## CoNdSi (P4/nmm, of the Nd moments, in ferromagnetic layers stacked + + − − along c, at 2 K, by neutron diffraction, on a powder, for Nd)
Experimental results
magnetic order: antiferromagnetic

## Er2Si2O7 (C2/m, powder, C-type thortveitite, monoclinic, 0.32 K)
Experimental results
magnetic order: antiferromagnetic

## Y2MnCoO6 (P21/c, with a small antiferromagnetic canting, at 2 K, by neutron diffraction, on a powder)
Experimental results
magnetic order: ferromagnetic

## InPtTm (P-62m, in a non-collinear triangular pattern, at 1.6 K, by neutron diffraction, on a powder)
Experimental results
magnetic order: antiferromagnetic

## EuAuMg (Pnma, orthorhombic TiNiSi type)
Experimental results
magnetic order: ferromagnetic

## CeSi (Pnma, in a commensurate pattern, at low temperature)
Experimental results
magnetic order: antiferromagnetic

## NaCoF3 (Pnma, at 4 K, by neutron diffraction, on a powder)
Experimental results
magnetic order: antiferromagnetic

## AlNiU (P-62m, of the U moments, for U)
Experimental results
magnetic order: antiferromagnetic

## Cr2TeO6 (P42/mnm, at 4 K, by neutron diffraction, on a powder)
Experimental results
magnetic order: antiferromagnetic

## CeGePd (Pnma, in a sine-modulated pattern, at low temperature)
Experimental results
magnetic order: antiferromagnetic

## Ba2CoGe2O7 (P-421m, tetragonal, isostructural to Ba2CuGe2O7, 3.5 K)
Experimental results
magnetic order: antiferromagnetic

## GdNi4Ga (P6/mmm, powder, hexagonal CaCu5 type)
Experimental results
magnetic order: ferromagnetic

## FeSe (P4/nmm, in the orthorhombic phase below about 87 K)
Experimental results
magnetic order: none

## CoCrFeAl (Im-3m, disordered bcc, 300 K)
Experimental results
magnetic order: ferromagnetic

## Nd2O3 (P-3m1, ceramic, trigonal A-type, 0.28 K)
Experimental results
magnetic order: antiferromagnetic

## MnRuAs (P-62m, of the Mn moments, for Mn)
Experimental results
magnetic order: ferromagnetic